Some typical values of the forbidden gap are 0.24 eV for Mg3Sb1.2Bi0.8 and 0 eV for MgNi3C.